The band gap is 2.4 eV for Sr3Sc2Ag2Se2O5, 0.93 eV for SnSe0.87S0.1I0.03, 2.01 eV for SnS1.88Se0.12, 1.71 eV for SnS1.2Se0.8, 1.2 eV for Ga2Se0.6Te2.4, 0.09 eV for Sb2Se1.5Te1.5, 2.17 eV for Na4SnSe4, 0.76 eV for SnSe0.9Te0.1, 2.0 eV for Cs4GeP4Se12 and 1.41 eV for SnS0.34Se1.66.